LiIn(IO3)4 is characterized by a bandgap of approximately 4.27 eV. Bi3In5 has no bandgap: it is a metal. The bandgap in In2Cu0.9AgTe4 amounts to around 0.89 eV. InTlSnS4 is a semiconductor whose bandgap is around 1.8 eV.